Reported measurements

composition, source, value [1e-7 1/(K GPa)]
"TiC (Fm-3m, powder): Pressure derivative of the volumetric thermal expansion coefficient of TiC at constant temperature, (dα_V/dP)_T, from a thermal-pressure analysis of P-V-T data up to 8.1 GPa and 300-1273 K (the same data as the authors' Birch-Murnaghan fit); negative means the expansion coefficient falls under compression (uncertainty ±2.79 in the same unit)", lab-measured, -5.57